The band gap of Ga2Se0.6Te2.4 is 1.2 eV.

NdGaO3 has a band gap of 3.8 eV.

What is the band gap of LiGaSiS4? It is 4.11 eV.

CdGaInS4 is a semiconductor. Its band gap is around 2.58 eV.